LiNiPO₄ is an insulator whose band gap is 5.1 eV.

How wide is the band gap in Li₂Co(WO₄)₂? It's 2.96 eV.

Li₂HgSnSe₄ has a band gap of around 1.93 eV.

The valence and conduction bands of Li₂O₂ are separated by 3.0 eV.